Na6ZnSe4
Energy gap: 3.0 eV

Na2ZnGe2S6
Energy gap: 3.25 eV

ZnLu2S4
Energy gap: 3.7 eV

zinc manganite
Energy gap: 1.7 eV

zinc thioaluminate
Energy gap: 3.42 eV

Bi2ZnOB2O6
Energy gap: 3.03 eV

Cd0.37Zn0.63Se
Energy gap: 2.23 eV

NdZnAsO
Energy gap: 1.9 eV

zinc indium telluride (ZnIn2Te4)
Energy gap: 1.4 eV

ZnSc2Se4
Energy gap: 1.35 eV